Some typical values of the band gap are 1.96 eV for Cs2AgTlCl6, 2.08 eV for Cs2Ga2Se5, 2.85 eV for Cs3Sb1.7Bi0.3Cl9 and 2.11 eV for Cs3(Sb0.43Bi0.57)2Br9.